What is the band gap of Bi₂Pt? It has none, as it is a metal. The band gap of NiPtSi is 0 eV, as it is metallic. SrPt₂As₂ is a metal ($E_g$ = 0 eV). UPt₃ is a metal ($E_g$ = 0 eV).